The band gap is 3.6 eV in SrSi6N8, against 3.1 eV in Li2SrSnS4. Take the band gap of SrSn0.8Al0.2O3 to be about 4.0 eV. Sr0.98Ba0.02SnO3 ($E_g$ = 3.97 eV) is a wide-gap material. The band gap in SrZnSnSe4 amounts to 2.14 eV. SrHgSnS4 has a 2.72 eV band gap. Take the band gap of Sr2SnO4 to be 4.6 eV. $E_g$(SrCuO2) = 1.42 eV. Consider Sr3Ti2O7, which has a band gap of 3.2 eV. The valence and conduction bands of SrLiAl3N4 are separated by 4.7 eV.